What is the gap of KMo₆S₈? It has none, as it is a metal.

KCa₂Fe₄As₄F₂ is metallic, so its gap is 0 eV.

Another example is K₂Hg₃Sn₂S₈, with a gap of around 2.4 eV.

For KCu₃S₂, E_g = 1.46 eV.

The accepted value for the gap of Na₂KSb is about 1.0 eV.

With a gap of approximately 3.5 eV, KCa₂Nb₃O₁₀ is a wide-gap material.

KHfCuS₃ (E_g = 1.7 eV) is a semiconductor.

Take the gap of K₂ZnS₂ to be 3.9 eV.

E_g(K₃Sm(AsS₄)₂) = 2.2 eV.

KSb₅S₈ exhibits a gap of 1.82 eV.